## C24H20Si (P-421c, 298.5 K)
Experimental results
heat capacity: 395.8 J/(mol K)

## ZrO2 (P21/c, 298.15 K)
Experimental results
heat capacity: 56.19 J/(mol K)

## Ag2O (Pn-3m, 298.15 K)
Experimental results
heat capacity: 65.91 J/(mol K)

## Eu (Im-3m, 298.15 K)
Experimental results
heat capacity: 27.7 J/(mol K)

## Sr3NiIrO6 (R-3c, powder, rhombohedral K4CdCl6-type spin chain, 300 K)
Experimental results
heat capacity: 254 J/(mol K)

## CsBr (Pm-3m, 298.15 K)
Experimental results
heat capacity: 52.9 J/(mol K)

## Fe0.868Si2 (P4/mmm, 297.88 K)
Experimental results
heat capacity: 62.8 J/(mol K)

## CuCrO2 (R-3m, powder, 298.15 K)
Experimental results
heat capacity: 76.52 J/(mol K)

## UTi2O6 (C2/m, 298.15 K)
Experimental results
heat capacity: 179.5 J/(mol K)

## Ni2SiO4 (Pnma, 298.15 K)
Experimental results
heat capacity: 123.1 J/(mol K)

## Gd2Sn2O7 (Fd-3m, powder, 298.15 K)
Experimental results
heat capacity: 214.4 J/(mol K)

## K2SnCl6 (Fm-3m, 298.15 K)
Experimental results
heat capacity: 221.1 J/(mol K)

## Si (Fd-3m, 300 K)
Experimental results
heat capacity: 20 J/(mol K)

## KYb(WO4)2 (C2/c, 300 K)
Experimental results
heat capacity: 233 J/(mol K)

## PbO2 (P42/mnm, 298.15 K)
Experimental results
heat capacity: 61.17 J/(mol K)